- Y (P63/mmc): elastic constant C33 (experimental) 77 GPa
- Se (P3121): elastic constant C33 (experimental) 84 GPa
- AlN (P63mc, wurtzite): elastic constant C33 (experimental) 402 GPa
- GeO2 (P42/mnm): elastic constant C33 (experimental) 599 GPa
- Al0.6Sc0.4N (P63mc, film, wurtzite): elastic constant C33 (experimental) 195 GPa
- NbSe2 (P63/mmc): elastic constant C33 (experimental) 42 GPa
- GaN (P63mc, film, wurtzite): elastic constant C33 (experimental) 381 GPa
- SrCO3 (Pnma): elastic constant C33 (experimental) 110 GPa